Lanthanum hafnium oxynitride (LaHfO2N) possesses a band gap of 3.35 eV. Lanthanum pentanickel has a band gap of 0 eV. It is a metal. La2CrO6 has a 2.39 eV band gap. LaFe2As2 is a metallic conductor, and has no band gap. LaPdSi3 has no band gap: it is a metal. The band gap of La2CuSbS5 is approximately 2.06 eV. For LaCu5, the band gap is zero. Cs2NaLa0.995Ce0.005Br6 is an insulator whose band gap is 5.95 eV. With a band gap of 2.6 eV, CdLa2S4 is a semiconductor. LaCuGa3 is a metallic conductor, and has no band gap.